The band gap is 0 eV for CaAlSi, 1.18 eV for FeSi4P4, 0 eV for trinickel silicide (Ni3Si), 7.0 eV for dicalcium magnesium disilicate (Ca2MgSi2O7), 0 eV for LaPtSi and 0.71 eV for Si0.068Ge0.916Sn0.016.